Reported measurements

Si (Fd-3m, 295 K): piezoresistance coefficient π11 (relative change of the resistivity along [100] per unit of tensile stress along [100]; positive means that it rises) of n-type silicon with 1.3e16 donors per cm3, at room temperature by measurement -> value -1100 1/TPa